Experimental results

- AuPb3 (I-42m, at 298 K, by solution calorimetry in liquid lead): formation enthalpy (measured) -6.4 kJ/mol